{"formula": "UCuAs2 (P4/nmm)", "source": "experimental", "saturation moment per atom [μB]": 0.3175}
{"formula": "Ni1.5Mn1.5Sn (Fm-3m, 3 K)", "source": "experimental", "saturation moment per atom [μB]": 1}
{"formula": "NiRuMnSn (Fm-3m, L2_1-type with Ni/Ru disorder on 4c/4d, 3 K)", "source": "experimental", "saturation moment per atom [μB]": 0.4425}
{"formula": "DyMn6Sn6 (P6/mmm, powder, 4.2 K)", "source": "experimental", "saturation moment per atom [μB]": 0.2385}
{"formula": "HoCo4Ga (P6/mmm, 4 K)", "source": "experimental", "saturation moment per atom [μB]": 0.8}
{"formula": "Mn2FeSn (P63/mmc, 5 K)", "source": "experimental", "saturation moment per atom [μB]": 1.045}
{"formula": "URhGa (P-62m, hexagonal ZrNiAl-type, 2 K)", "source": "experimental", "saturation moment per atom [μB]": 0.3667}
{"formula": "Co1.875Mn0.125FeGe (Fm-3m, 5 K)", "source": "experimental", "saturation moment per atom [μB]": 1.462}
{"formula": "Mn2CoAl (F-43m, polycrystal, 5 K)", "source": "experimental", "saturation moment per atom [μB]": 0.5}
{"formula": "EuZn2As2 (P-3m1, trigonal, 2 K)", "source": "experimental", "saturation moment per atom [μB]": 1.4}
{"formula": "Fe2.86Ga0.14O4 (Fd-3m, nanostructure, 5 K)", "source": "experimental", "saturation moment per atom [μB]": 0.6569}
{"formula": "CrMn4SiB2 (I4/mcm, 5 K)", "source": "experimental", "saturation moment per atom [μB]": 0.641}
{"formula": "CrTe (P63/mmc, NiAs-type hexagonal, 2 K)", "source": "experimental", "saturation moment per atom [μB]": 1.15}
{"formula": "FeCuPt6 (Pm-3m, 5 K)", "source": "experimental", "saturation moment per atom [μB]": 0.5125}
{"formula": "Mn2FeGa (I4/mmm, tetragonal Heusler (D0_22-type), 5 K)", "source": "experimental", "saturation moment per atom [μB]": 0.1775}
{"formula": "CeAgSb2 (P4/nmm, tetragonal, 2 K)", "source": "experimental", "saturation moment per atom [μB]": 0.1175}
{"formula": "Fe0.772Mn0.228Al0.5B (Cmmm, 2 K)", "source": "experimental", "saturation moment per atom [μB]": 0.36}
{"formula": "GdRuSi (P4/nmm)", "source": "experimental", "saturation moment per atom [μB]": 2.133}
{"formula": "NaCrTe2 (P-3m1, 2 K)", "source": "experimental", "saturation moment per atom [μB]": 0.65}
{"formula": "Mn2CoAl (F-43m, polycrystal, 5 K)", "source": "experimental", "saturation moment per atom [μB]": 0.4875}
{"formula": "UCoGe (Pnma, orthorhombic TiNiSi-type)", "source": "experimental", "saturation moment per atom [μB]": 0.01667}
{"formula": "Mn0.3Al0.7Ni3 (Pm-3m)", "source": "experimental", "saturation moment per atom [μB]": 0.355}
{"formula": "Fe0.25Co0.25Ni0.25Cr0.25 (Fm-3m, 5 K)", "source": "experimental", "saturation moment per atom [μB]": 0.24}
{"formula": "EuFe2P2 (I4/mmm, powder, ThCr2Si2-type, 2 K)", "source": "experimental", "saturation moment per atom [μB]": 1.34}